Table 9. Forbidden gap of some solids
Material	E_g (eV)
CsSn2Br5	3.3
CuCrSnSe4	0.5